EuIr2Si2
Gap: 0 eV

rhenium disilicide
Gap: 0.13 eV

dinickel silicide (Ni2Si)
Gap: 0 eV

Ru2Si3 (orthorhombic)
Gap: 1.08 eV